The valence and conduction bands of Ag0.65Bi0.45I2 are separated by 1.5 eV.

Bi2Te1.6S1.4's band gap is 0.2 eV.